Values from experiment

[measured] LiGaO2 (Pna21, an activation energy that may include making the defects, for Li): migration barrier = 1.25 eV
[measured] Li3BN2 (P21/c, an activation energy of conduction, which may include making defects, from the ionic conductivity, for Li): migration barrier = 0.663 eV
[measured] Br4GaLi (P21/c, give or take 0.064, as the activation energy of local diffusion, from 100 to 400 K, by muon-spin spectroscopy, on a powder, for Li): migration barrier = 0.352 eV